Table 4. Band gap of some solids
Material	$E_g$ (eV)
YFe4P12	0
LaS3Y	2.0
YbOs4Sb12	0
NaYbS2	2.7
ytterbium hexaboride (YbB6)	0.3
YbNi4As2	0